Values from experiment

compound, source, unit cell
"C45H27EuO6 (R3, 298 K)", measured, "a = 28.09 Å, c = 3.71 Å, 10.7 Å³ per atom"
"C3HCl2 (P21/c, 173 K)", measured, 15.7 Å³ per atom
"C7H17InO2 (P21/c, 150 K)", measured, 9.4 Å³ per atom
NaCa2Al4H8C4ClO20 (P4/nmm), measured, "a = 11.2 Å, c = 6.56 Å, 10.3 Å³ per atom"
"Cu3PdPt (Fm-3m, 295 K)", measured, a = 3.74 Å
Mg2As2O7 (C2/m), measured, 11.8 Å³ per atom
"H7C6SNO2 (P21/c, 100 K)", measured, 10.1 Å³ per atom
"SrCaPd2As2 (Pnma, 295 K)", measured, "a = 7.33 Å, b = 8.82 Å, c = 16.76 Å"